CsGaS₃ is known to have a band gap of 2.78 eV.

Cs has a band gap of 0 eV. It is a metal.

For CsHgBr₃, the band gap is 3.0 eV.

Eg(CsCu₅S₃) = 1.41 eV.